Take the forbidden gap of Cu₂SrSiS₄ to be 3.04 eV. With a forbidden gap of 1.86 eV, Cu₃ScS₃ is a semiconductor. Eg(CuBiSCl₂) = 1.44 eV. CuHgSCl is a semiconductor. Its forbidden gap is 1.52 eV. The valence and conduction bands of CuH₃C₄IN are separated by 2.28 eV. CuCo₂O₄ is known to have a forbidden gap of 1.38 eV.